formula	value (measured) [times the molar volume]
CsCl (Pm-3m): Formation volume of one Schottky pair (Cs vacancy plus Cl vacancy) in CsCl divided by the volume of one formula unit, upper end of the reported range 1.8-2.0; above 1 means the lattice relaxes outward around the vacancies	2